Consider Na0.75Cu0.25In5S8, which has a band gap of 1.85 eV. NaSbTe2 is characterized by a band gap of approximately 0.47 eV. Na0.3K0.7Ag2PS4 has a wider band gap (2.89 eV) than Na2Ga2SnS6 (2.29 eV). Cs2NaY0.997Ce0.003Br6 has a 6.16 eV band gap. Cu3NaSn2O6's band gap is 2.2 eV. Na2MgPb is a metal (Eg = 0 eV). Take the band gap of NaBrO3 to be 4.85 eV. NaB3P2S10 is characterized by a band gap of approximately 3.42 eV. Na2Te3Mo3O16 possesses a band gap of 2.95 eV.